AlN
Bandgap: 6.2 eV

TiAl3
Bandgap: 0 eV

Cu1.1Al0.9Se1.9
Bandgap: 2.61 eV

Al0.2Ga1.8O3
Bandgap: 4.79 eV

Os4Al13
Bandgap: 0 eV

MnAl6
Bandgap: 0 eV

CuGa0.3Al0.7O2
Bandgap: 2.1 eV

BaFe2Al9
Bandgap: 0 eV

CuAlS2
Bandgap: 3.5 eV

TaAl
Bandgap: 0 eV